UPt5 is a metallic conductor, and has no band gap. CePtSi2 is a metallic conductor, and has no band gap. PuPt3 is metallic, so its band gap is 0 eV. EuGePt has no band gap: it is a metal. SrPt3P is a metal (E_g = 0 eV). Ba2Pt9B6 has a band gap of 0 eV. It is a metal. Nb2Pt is a metallic conductor, and has no band gap. What is the band gap of potassium iodoplatinate? It is 1.36 eV. The band gap of platinum diantimonide is around 0.1 eV. CePtIn has no band gap: it is a metal.